Mg2SnS4 possesses a band gap of 2.05 eV.

With a band gap of approximately 2.41 eV, Hg3AsS4Cl is a semiconductor.

Zr2SC is a metallic conductor, and has no band gap.

The valence and conduction bands of LaFS0.11Se0.89 are separated by about 2.23 eV.

The band gap in PdS amounts to about 1.6 eV.

BaCu3InS4 is known to have a band gap of around 2.02 eV.